With a band gap of approximately 0.2 eV, Bi2Te1.584S1.416 is a narrow-gap material.

Dilanthanum trisulfide is a semiconductor with a band gap of 2.8 eV.

E_g(trieuropium tetrasulfide (Eu3S4)) = 1.7 eV.

It takes 1.65 eV to lift an electron across the band gap of Cu3HoS3.

LaS1.86Se0.14 is characterized by a band gap of about 2.5 eV.

How wide is the band gap in CdGaInS4? It's 2.58 eV.